With a bandgap of about 3.5 eV, calcium titanium oxide (CaTiO3) is a wide-gap material.

$E_g$(barium bismuth titanate) = 3.3 eV.

Ti0.96Cu0.04O2 has a wider bandgap (3.06 eV) than titanium(IV) nitride (Ti3N4) (0.93 eV).